## LaPtSi (I41md)
Measured results
unit cell: c = 14.539 Å

## AgH5C4N2 (P21/c, 300 K)
Measured results
unit cell: 10.67 Å³ per atom

## Pd0.473Cu0.527 (Fm-3m)
Measured results
unit cell: a = 3.76 Å

## ErCrB4 (Pbam, polycrystal)
Measured results
unit cell: a = 5.906 Å, b = 11.41 Å, c = 3.436 Å

## RbEuS2 (R-3m, 293 K)
Measured results
unit cell: a = 4.126 Å, c = 22.89 Å, 28.12 Å³ per atom

## C10H7N5O2 (Cc, 293 K)
Measured results
unit cell: 10.81 Å³ per atom

## Ce3Ag0.81SnS7 (P63)
Measured results
unit cell: a = 10.3 Å, c = 6.002 Å

## CdH8C4O8 (P21/c, 170 K)
Measured results
unit cell: 10.43 Å³ per atom

## FeCl3 (P-3)
Measured results
unit cell: a = 6.063 Å, c = 69.7 Å, 23.11 Å³ per atom

## Er2Pd2Pb (P4/mbm)
Measured results
unit cell: a = 7.716 Å, c = 3.616 Å, 21.52 Å³ per atom

## PbTe (Fm-3m, rocksalt, 200 K)
Measured results
unit cell: a = 6.449 Å

## Zr2Cr4Si5 (Ibam)
Measured results
unit cell: a = 7.635 Å, b = 16.125 Å, c = 5.001 Å, 13.99 Å³ per atom

## MoP (P-6m2, WC-type hexagonal, 300 K)
Measured results
unit cell: a = 3.226 Å

## Dy1.7La0.3Zr2O7 (Fd-3m, weakly ordered pyrochlore, 300 K)
Measured results
unit cell: a = 10.497 Å

## CoGeO3 (C2/c, powder, monoclinic pyroxene, 300 K)
Measured results
unit cell: a = 9.662 Å, b = 8.993 Å, c = 5.17 Å

## Fe1.945P0.0329O3 (R-3c)
Measured results
unit cell: a = 5.034 Å, c = 13.759 Å